Laboratory data

## CsBrF6 (R-3)
Lab-measured results
unit cell: a = 7.799 Å, c = 7.963 Å, 17.48 Å³ per atom

## BH14C6Br2NO2 (P21/c, 110 K)
Lab-measured results
unit cell: 10.23 Å³ per atom

## SrCd4Pt2 (P42/mnm, 293 K)
Lab-measured results
unit cell: a = 8.235 Å, c = 4.482 Å, 21.71 Å³ per atom

## ZrB12 (Fm-3m, 293 K)
Lab-measured results
unit cell: a = 7.407 Å, 7.82 Å³ per atom

## DyAs (Fm-3m)
Lab-measured results
unit cell: a = 5.78 Å, 24.14 Å³ per atom

## KNb0.6Ta0.4O3 (Amm2)
Lab-measured results
unit cell: a = 3.991 Å, b = 5.655 Å, c = 5.689 Å

## C12H52Ge3I14N8O2 (P-1, 150 K)
Lab-measured results
unit cell: 13.71 Å³ per atom

## Cr1.72Mn0.28GaC (P63/mmc)
Lab-measured results
unit cell: a = 2.894 Å, c = 12.609 Å

## Mn2P2H7NO10 (P212121)
Lab-measured results
unit cell: a = 6.879 Å, b = 7.741 Å, c = 16.244 Å, 9.83 Å³ per atom

## Eu2MnNiO6 (P21/c, powder, 295 K)
Lab-measured results
unit cell: a = 5.321 Å

## C8H8BrNO2 (P21, 296 K)
Lab-measured results
unit cell: 10.97 Å³ per atom

## CH4N2S (Pmc21, 123 K)
Lab-measured results
unit cell: a = 8.519 Å

## BiH12C5Se2Cl3 (P21/c, 150 K)
Lab-measured results
unit cell: 13.57 Å³ per atom

## C22H18Cl2N2Pd (P-1, 200 K)
Lab-measured results
unit cell: 11.11 Å³ per atom

## MnH16C6N12Cl6 (P21/m, 293 K)
Lab-measured results
unit cell: 11.00 Å³ per atom

## MnHgC4Se4N4 (I-4, 295 K)
Lab-measured results
unit cell: a = 11.454 Å, c = 4.58 Å, 21.46 Å³ per atom

## LaGaO3 (Pnma, polycrystal, 95% dense)
Lab-measured results
unit cell: c = 5.522 Å

## C11H5F4NO (P-1, 295 K)
Lab-measured results
unit cell: 10.76 Å³ per atom

## C6H4BrF2N (P-1, 106 K)
Lab-measured results
unit cell: 12.06 Å³ per atom

## C13H10N4O5 (C2)
Lab-measured results
unit cell: a = 20.95 Å, b = 4.712 Å, c = 6.715 Å

## Mn2B2C10Br2O11 (C2/c, 173 K)
Lab-measured results
unit cell: 16.70 Å³ per atom

## La4Pb3 (I-43d)
Lab-measured results
unit cell: a = 9.819 Å, 33.81 Å³ per atom

## Hg3Te2Cl2 (I213)
Lab-measured results
unit cell: a = 9.33 Å

## Cs3Sb2I9 (P63/mmc, powder)
Lab-measured results
unit cell: a = 8.35 Å, c = 20.94 Å

## La0.7Pb0.3MnO3 (R-3c, 295 K)
Lab-measured results
unit cell: a = 5.534 Å, c = 13.397 Å

## C8H4Cl12CuN6 (P-1, 296 K)
Lab-measured results
unit cell: 17.81 Å³ per atom

## BiPO4 (P21)
Lab-measured results
unit cell: 13.44 Å³ per atom

## CaTi2O4 (Cmcm, orthorhombic CaTi2O4 type (Bbmm), Bbmm setting)
Lab-measured results
unit cell: a = 9.718 Å, b = 9.96 Å, c = 3.14 Å

## Ba3V4O13 (C2/c)
Lab-measured results
unit cell: 16.68 Å³ per atom

## Sc7Cl10 (C2/m)
Lab-measured results
unit cell: a = 18.62 Å, b = 3.537 Å, c = 12.25 Å

## CeSF (P4/nmm)
Lab-measured results
unit cell: a = 4.001 Å, c = 6.962 Å, 18.58 Å³ per atom

## C2H2O4 (P21/c, 156 K)
Lab-measured results
unit cell: a = 5.317 Å, b = 5.944 Å, c = 5.399 Å